ZrTiO4 is a wide-gap material. Its bandgap is 3.65 eV.

How wide is the bandgap in Zr0.2Ti0.8S3? It's approximately 1.19 eV.

How wide is the bandgap in Ti0.99Cu0.01O2? It's 3.08 eV.

The valence and conduction bands of Y0.667Cu3Ti4O12 are separated by 1.8 eV.